The conduction band of Ba₃Sc₂Cu₂Se₂O₅ lies 3.09 eV above its valence band.

Another example is Gd₄Ti(SeO)₄, with a band gap of 0.38 eV.

PrO₂ has a 2.0 eV band gap.

For SrO, E_g = 5.8 eV.

Another example is YVO₄, with a band gap of around 3.7 eV.

How wide is the band gap in Bi₂Ga₄O₉? It's 2.75 eV.

Another example is Sr₂MgMoO₆, with a band gap of 2.7 eV.

Ba₃Zn₆(TeO₆)(Si₂O₇)₂ is a wide-gap material whose band gap is 4.4 eV.

For Ti0.993V0.007O2, E_g = 3.18 eV.

It takes about 0.92 eV to lift an electron across the band gap of Ba₂TbBiO₆.